BaSi₂
Bandgap: 1.3 eV

CeCo₂Si₂
Bandgap: 0 eV

CrSi₂
Bandgap: 0.35 eV

CrSiTe₃
Bandgap: 0.4 eV

SiHO0.14
Bandgap: 2.47 eV

OsSi₂
Bandgap: 1.4 eV

MgSiO₃
Bandgap: 8.8 eV

SrZnSiSe₄
Bandgap: 1.93 eV

SiSe₂
Bandgap: 2.4 eV

SiH0.8O0.1Cl0.1
Bandgap: 2.53 eV